Measured properties

BaTiO3 (R3m) was studied experimentally, and its unit cell equals a = 5.655 Å, c = 6.953 Å, 12.84 Å³ per atom.
As measured, BiF3 (Fm-3m, 295 K) is found to have a unit cell of a = 5.783 Å, 12.09 Å³ per atom.
Mn3RhN (Pm-3m) was studied experimentally, and its unit cell equals a = 3.936 Å, 12.19 Å³ per atom.
As measured, CaCrF6 (R-3) is found to have a unit cell of a = 5.336 Å, c = 14.153 Å.